Pb2VO2(SeO3)2Cl has a wider band gap (2.41 eV) than V2O3 (0.6 eV). CeVO4 is a semiconductor whose band gap is around 1.8 eV. UPt4Ge12 is metallic, so its band gap is 0 eV. What is the band gap of UPtGa5? It has none, as it is a metal. URhGa is a metal (Eg = 0 eV).